formula & method & formation enthalpy [kJ/mol] \\
\hline
CuFeS2 (I-42d, at 298.15 K, from equilibrium measurements) & experiment & -194 \\
ZrNi5 (F-43m, powder) & experiment & -209.9 \\